BaRh2P2 has no bandgap: it is a metal. Consider BaCd2P2, which has a bandgap of 1.46 eV.